Cadmium iron oxide is known to have a band gap of about 2.3 eV.

Take the band gap of K2Cd3Te4 to be around 2.26 eV.

The band gap of Cd0.908Zn0.092Te is about 1.56 eV.

Another example is Cd3In2Te6, with a band gap of 1.16 eV.